YPtIn
Band gap: 0 eV

Y₃Ru₄Ge₁₃
Band gap: 0 eV